| Compound | $E_g$ (eV) |
|---|---|
| Sn3PO5F | 3.62 |
| SnSe0.9Te0.1 | 0.76 |
| Bi12SnO20 | 2.86 |
| SnI2 | 2.4 |
| Si0.068Ge0.916Sn0.016 | 0.71 |
| Cs2SnAs2Se9 | 1.45 |